MnAs3H4S6N possesses a gap of 2.08 eV.

Take the gap of yttrium manganate to be 1.28 eV.